With a band gap of approximately 3.2 eV, PrCrO3 is a wide-gap material. Sr2NiWO6 has a band gap of 3.17 eV. For BaZr0.5Sn0.5O3, the band gap is around 4.2 eV. Ba2TbBiO6 is known to have a band gap of 0.92 eV. NdVO4 (zircon) ($E_g$ = 3.72 eV) is a wide-gap material. VO2 exhibits a band gap of around 0.65 eV.